| Crystal | $E_g$ (eV) |
|---|---|
| chromium antimony trisulfide (CrSbS₃) | 0.9 |
| Cs₂ZnGe₃Se₈ | 2.31 |
| dicesium oxide | 2.0 |
| Cs₂FeAgCl₆ | 1.55 |
| BaCsFe₄As₄ | 0 |
| Cs₂Ga₂Se₅ | 2.08 |